NaInO2 is a wide-gap material with a gap of 3.9 eV. The gap in Na2SrSnS4 amounts to approximately 3.12 eV. For Na2KSb, $E_g$ = 1.0 eV. Na3PS4 is a wide-gap material whose gap is 4.05 eV. Na4SnSe4 is characterized by a gap of about 2.17 eV. NaSnP is characterized by a gap of around 0.95 eV.